E_g(LaCd3P3) = 0.73 eV.

B2LaRh3 has no band gap: it is a metal.

LaMg is metallic, so its band gap is 0 eV.

For LaInPt, the band gap is zero.

LaAl2Ge2 has a band gap of 0 eV. It is a metal.

La3Pd4Ge4 has a band gap of 0 eV. It is a metal.

La2Au3Sn6 is a metallic conductor, and has no band gap.

LaCrGe3 is a metal, with no band gap.

The band gap of LaPdBi is about 0.05 eV.

LaCrSb3 is a metallic conductor, and has no band gap.